| compound | melting point [K], experimental |
|---|---|
| Ga2S3 (P61) | 1380 |
| Ta5Si3 (I4/mcm) | 2820 |
| Cl3OV (Pnma) | 197 |
| GdTl3 (Pm-3m) | 1260 |
| Rh (Fm-3m) | 2240 |
| CuZr2 (I4/mmm) | 1270 |
| Zn3As2 (Fm-3m) | 1290 |
| NbRu (Pm-3m) | 2220 |
| Zr2Ni (I4/mcm) | 1390 |
| Zr2Ni (I4/mcm) | 1380 |
| YbS (Fm-3m) | 2400 |
| Th (Im-3m) | 2020 |